PrPt3Si
Band gap: 0 eV

LaRhSi3
Band gap: 0 eV

tantalum disilicide
Band gap: 0 eV

magnesium silicon arsenide (MgSiAs2)
Band gap: 1.83 eV

TbCo9Si4
Band gap: 0 eV

Ba3SiSe5
Band gap: 2.58 eV